Values from experiment

compound	value (experimental) [(dimensionless ratio)]
HfTe5 (Cmcm, 4.2 K): Ratio of each level's energy to that of the next lower one (both measured upward from mid-gap) among the four quasi-bound resonances seen above the Fermi level at a single Hf vacancy on the cleaved (010) surface, at 4.2 K; approximate. The vacancy was identified by matching its STM image to simulated ones; a single Te vacancy showed no such resonances	2